K₂TiCu₂S₄
Bandgap: 2.04 eV

titanium(III) nitride (TiN)
Bandgap: 0 eV